Table 4. Band gap of some solids
Material	E_g (eV)
CoTeO4	2.42
Cs2Nb4O11	3.7
BaLa4Ti4O15	3.85
La3TaO7	4.6
K3Li2Nb5O15	3.2
tungsten(VI) dichloride dioxide	2.8